Cs₂KBiCl₆ is a wide-gap material whose band gap is approximately 3.35 eV.

Cs₄GeP₄Se₁₂ is a semiconductor with a band gap of approximately 2.0 eV.

Consider CsBa₂GeS₄Cl, which has a band gap of about 3.33 eV.

CsPbBr2.7Cl0.3 and CsPbBr0.9Cl2.1 have band gaps of 2.36 and 2.72 eV, respectively.

Cesium hexabromopalladate (Cs₂PdBr₆) is a semiconductor with a band gap of 1.6 eV.

Take the band gap of Cs₂MgSn₃Se₈ to be approximately 1.92 eV.

CsPbPSe₄ is known to have a band gap of around 2.08 eV.

Eg(CsAl0.33W1.67O6) = 3.5 eV.

Caesium triiodide is a semiconductor. Its band gap is around 1.79 eV.